SbO2 is a wide-gap material whose energy gap is about 3.26 eV.

How wide is the energy gap in LaPO4? It's 8.7 eV.

BiOBr (Eg = 2.75 eV) is a semiconductor.

Cs2O is known to have an energy gap of 2.0 eV.

NaBrO3 is a wide-gap material with an energy gap of 4.85 eV.

KH3(SeO3)2's energy gap is 4.88 eV.

With an energy gap of about 1.9 eV, CaFe2O4 is a semiconductor.

CeV2BiO8 possesses an energy gap of about 1.69 eV.

LiNb0.25Ta0.75O3 is a wide-gap material with an energy gap of 4.18 eV.

Sm4Se3O4 is a semiconductor. Its energy gap is around 1.9 eV.